Measured properties

ZnPo (F-43m) | experimental | unit cell a = 6.309 Å, 31.39 Å³ per atom
Cr2GeC (P63/mmc, powder, 295 K) | experimental | unit cell a = 2.954 Å, c = 12.107 Å
NaHSO4 (P21/c) | experimental | unit cell a = 5.147 Å
Zn3FeV8O16 (Fd-3m) | experimental | unit cell a = 8.41 Å
KFe3P3H4O12F2 (C2/c, 293 K) | experimental | unit cell 11.20 Å³ per atom
CsVP2S7 (C2, 293 K) | experimental | unit cell a = 8.601 Å, b = 9.518 Å, c = 6.729 Å
Ba3ErRu2O9 (P63/mmc) | experimental | unit cell a = 5.874 Å, c = 14.47 Å, 14.41 Å³ per atom
Gd3Ag4Ge4 (Immm, orthorhombic) | experimental | unit cell a = 4.34 Å, b = 7.07 Å, c = 14.49 Å
C4H12O3NCl (P1, 110 K) | experimental | unit cell 9.24 Å³ per atom
Cu3.04Sb0.96 (Pmmn) | experimental | unit cell a = 4.353 Å, b = 5.506 Å
La0.9975Eu0.0025GaO3 (Pnma, 298 K) | experimental | unit cell a = 5.49 Å, b = 7.775 Å, c = 5.522 Å
V2P0.8As0.2C (P63/mmc, 293 K) | experimental | unit cell a = 3.086 Å, c = 11.037 Å
PaAs2 (P4/nmm) | experimental | unit cell a = 3.968 Å, c = 8.127 Å, 21.33 Å³ per atom
U0.5Np0.5Pd3 (P63/mmc, 295 K) | experimental | unit cell a = 5.774 Å, c = 9.576 Å
NaH0.7F0.3 (Fm-3m, 300 K) | experimental | unit cell a = 4.784 Å
C13H6S4 (P-1, 113 K) | experimental | unit cell 12.85 Å³ per atom
Bi2MoO6 (Pbca) | experimental | unit cell a = 5.487 Å, b = 5.506 Å, c = 16.226 Å, 13.62 Å³ per atom
K2NaBP2 (C2/m) | experimental | unit cell a = 12.561 Å, b = 5.003 Å, c = 12.092 Å
BiCuSO (P4/nmm) | experimental | unit cell a = 3.869 Å, c = 8.56 Å
MgH8C3N2O6 (P212121, 292 K) | experimental | unit cell a = 7.429 Å, b = 7.889 Å, c = 13.78 Å, 10.10 Å³ per atom
Ho5Pd2In4 (Pbam, polycrystal, 295 K) | experimental | unit cell a = 7.975 Å, b = 18.043 Å
As2O3 (P21/c) | experimental | unit cell b = 12.99 Å
Rb2Mn2(CN)6 (P21/c) | experimental | unit cell b = 7.449 Å
Al4C3 (R3m) | experimental | unit cell a = 3.33 Å, c = 24.901 Å, 11.39 Å³ per atom
CO (P213) | experimental | unit cell a = 5.64 Å
Co0.75Ni0.25Sb3 (Im-3, nanostructure) | experimental | unit cell a = 9.065 Å
LuF3 (Pnma, powder, 295 K) | experimental | unit cell a = 6.148 Å, b = 6.764 Å, c = 4.473 Å
ZnMoH8C4N2O4F4 (P3121, 153 K) | experimental | unit cell a = 7.225 Å, c = 16.438 Å, 10.32 Å³ per atom
Sm2CuTe2S2O14 (P-1, 298 K) | experimental | unit cell 13.80 Å³ per atom
Ca2VN3 (C2/c, powder, 293 K) | experimental | unit cell a = 5.595 Å, b = 10.41 Å, c = 11.622 Å
C4H4Br (P21/c, 133 K) | experimental | unit cell 11.60 Å³ per atom
YGe2Rh2 (I4/mmm) | experimental | unit cell a = 4.103 Å, c = 10.207 Å, 17.18 Å³ per atom